Laboratory data

formula	value (experimental) [GPa]
Mn3(SiTe3)2 (P-31c): Approximate pressure at which the transport activation gap of Mn3Si2Te6 (Arrhenius fit of in-plane resistivity), which shrinks with rising pressure, closes and the crystal turns metallic; a structural transition occurs at the same pressure	14
TiSi2 (Fddd, powder): Pressure up to which TiSi2 keeps its C54 structure at ambient temperature (approximate top of the measured range; no phase transition seen, so a lower bound on any transition pressure)	52
MgNi3C (Pm-3m): Highest pressure studied, with the simple cubic perovskite structure stable throughout; a lower bound on any transition pressure, not a transition	30
AlPO4 (P3121, powder): Pressure at which diffraction peaks of the denser InPO4-type phase (six-coordinated Al) first appear on compressing berlinite; onset of the transition, before any laser annealing	13.3
TiSe2 (P-3m1, 1T trigonal): CDW quantum critical point	5.1
RuBr3 (R-3, powder, alpha, rhombohedral honeycomb layered, 295 K): alpha to alpha' structural dimerization at room temperature	2.5
NaMgF3 (Pnma, powder, 295 K): Pressure at which Pnma perovskite NaMgF3 transforms to Cmcm post-perovskite on compression at room temperature: lower end of the observed 28 to 30 GPa interval	28
V4GaS8 (F-43m, 300 K): Approximate quasi-hydrostatic pressure (compression, not uniaxial stress) at which the optical gap of cubic GaV4S8 closes at 300 K; the gap falls with pressure from 200 meV at ambient pressure	12.5
Mg (P63/mmc, powder, 300 K): Pressure at which hcp Mg begins to transform to bcc on compression at room temperature (first bcc diffraction peaks; 50 GPa in a second cell)	46
Y2O3 (C2/m, nanostructure, B-type monoclinic to A-type trigonal, 300 K): B-type to A-type on upstroke, onset	20.6
Cs3Bi2Br9 (P-3m1, powder, trigonal (II) to trigonal (III), 300 K): second isostructural transition, Trigonal(II) to Trigonal(III)	2.4
SbI3 (R-3): Hydrostatic pressure at which the difference between the short and long Sb-I bonds of rhombohedral SbI3 is suppressed	2
MgF2 (P42/mnm, 300 K): Pressure of the rutile-type to CaCl2-type transition of MgF2 at 300 K, from linear extrapolation to zero of the squared symmetry-breaking lattice strain measured by X-ray diffraction	8.6
LaMnPO (P4/nmm): Pressure at which the band gap would reach zero, by linear extrapolation of the measured absorption edge, which falls about linearly from 1.0 eV at ambient pressure (edge followed up to 18.8 GPa; the crystal itself, by then orthorhombic, turns opaque between 21.7 and 24.7 GPa)	28
CdTe (Fm-3m): Pressure at which Cd1-xZnxTe transforms from zinc blende (B3) to rock salt (B1) with 55% of the Cd replaced by Zn (x = 0.55); it rises linearly with x from 3.4 GPa in pure CdTe, so Zn makes the rock-salt phase harder to reach	7
CaFe2As2 (Fmmm, orthorhombic to collapsed tetragonal): onset of nonmagnetic collapsed tetragonal phase	0.35
PbAl2Si2O8 (C2/c, monoclinic feldspar, 300 K): I2/c to P21/c, first order, bracketed 7.72-8.26 GPa	8
Cd(CN)2 (Pn-3m, powder, cubic phase I to phase II, 300 K): first-order transition I to II on compression	0.14
LaVO4 (I41/amd, nanostructure): Bulk modulus B0 = -V dP/dV of zircon-type LaVO4 nanorods, from the shrinking of the unit-cell volume under hydrostatic pressure (not biaxial strain); Birch-Murnaghan fit with B0' fixed at 4 and V0 = 364.0 A^3	93
Se (R-3m, powder, Se-V, beta-Po-type rhombohedral, 300 K): Se-V to Se-V' isostructural transition	120
Ga2O3 (C2/m, nanostructure): Pressure at which free-standing 14 nm beta-Ga2O3 nanocrystals begin to transform to rhombohedral alpha-Ga2O3 on compression at room temperature (lower end of the reported 13.6-16.4 GPa; the transition extends to 39.2 GPa)	13.6
LaH10 (Fm-3m, powder, monoclinic C2/m to cubic Fm-3m): Fm-3m to C2/m structural transition, from the kink in Tc(p) and diffraction	135
AlSb (F-43m, powder): Pressure at the onset of the transition from zinc blende AlSb to the orthorhombic Cmcm phase, on increasing pressure at room temperature. The transition has a large hysteresis, so this onset lies above the equilibrium coexistence pressure	8.1
Co (Fm-3m, 298 K): Elastic constant c12 of cobalt in the hcp structure (hexagonal axes) at 298 K; fcc cobalt has c12 = 160 GPa in cubic axes	165
As (Cmce): Pressure at which orthorhombic black arsenic begins to transform to rhombohedral gray arsenic on compression; the two coexist up to 5.37 GPa, above which the change is complete and is not reversed on release	3.48
NbTe2 (C2/m): Pressure at which compressed NbTe2 (distorted 1T, C2/m) begins a structural transition that spans 16 to 20 GPa, in which Nb trimers rearrange into dimers and the cell volume and lattice constants drop sharply	16
As (Cmce): Zero-pressure bulk modulus of arsenic in the rhombohedral R-3m (A7, grey) structure, from a third-order Birch-Murnaghan fit over 0-26.5 GPa at room temperature (B0' = 6.2); the value of that phase itself, not a difference from Cmce black arsenic	41.2
AlAs (F-43m): Zero-pressure bulk modulus B0 = -V dP/dV of zinc-blende AlAs, from the equation of state fitted to its volume under pressure, ±4 GPa	74
Al (Fm-3m): Pressure at which hcp Al first appears on static compression of fcc Al (fcc and hcp coexist from 198 to 240 GPa)	198
CaF2 (Pnma, 600 K): Pressure at which cubic fluorite CaF2 (Fm-3m) turns into the cotunnite phase (Pnma) on compression at 600 K, lower than the 9.6 GPa found at 300 K; Pnma is the high-pressure form	7.8
InN (P63mc): Pressure at which the wurtzite phase transforms to the rocksalt structure on compression	13.5
HgS (P3121, powder): Upper pressure boundary of the cinnabar-to-rocksalt transition of HgS, as the 0 degC intercept of a linear fit over 300-623 K; the boundary falls by 0.014 GPa per degC of heating	23.84